Reported measurements

KCoF3 (Pm-3m) was studied experimentally, and its unit cell equals a = 4.07 Å.
As measured, C3H9O2N9 (P21, 200 K) is found to have a unit cell of 8.99 Å³ per atom.